| Material | Band gap (eV) |
|---|---|
| PrAu₂Si₂ | 0 |
| Li₂In₂SiS₆ | 3.61 |